What is the bandgap of NaEr(MoO4)2? It is 3.69 eV.

For NaAu(IO3)4, the bandgap is around 2.6 eV.

Eg(NaK3Sn3Se8) = 2.2 eV.

NaSb's bandgap is 0.82 eV.